Table 8. Band gap of some solids
Material	$E_g$ (eV)
Re2B	0
La4Re6O19	0
PRhTa	0
CeRh2As2	0
UAlRh	0
LuRh2	0